ThO2
Band gap: 5.75 eV

Bi2Fe4O9
Band gap: 2.1 eV

NdFeO3
Band gap: 2.06 eV

InSbMoO6
Band gap: 2.9 eV